Mo₃Ge
Band gap: 0 eV

GeTe
Band gap: 0.7 eV

Mg0.375Mn0.625GeN2
Band gap: 2.7 eV

Pb0.6Ge0.4Se
Band gap: 0.4 eV